Table 3. Energy gap of some solids
Material	$E_g$ (eV)
SrPt₂As₂	0
Sr(ZnSb)₂	0.27
Sr2F2Bi0.667S2	1.85
Sr₃GeOSe₄	3.52